The forbidden gap is 2.5 eV in Li2ZnGeSe4, against 1.6 eV in ZnSnP14. What is the forbidden gap of Zn0.24Ga0.76N0.76O0.24? It is approximately 2.78 eV. IrZn2 is a metal ($E_g$ = 0 eV). AuZn3 is metallic, so its forbidden gap is 0 eV. The accepted value for the forbidden gap of Ba1.25Sr0.75ZnWO6 is approximately 3.34 eV. For ZnAl2S4, $E_g$ = 3.42 eV. It takes 0.56 eV to lift an electron across the forbidden gap of ZnSb. Li0.5Zn0.5Ge1.5Ga0.5N3 is a wide-gap material with a forbidden gap of 3.27 eV. Another example is RbZnAgS2, with a forbidden gap of around 2.05 eV.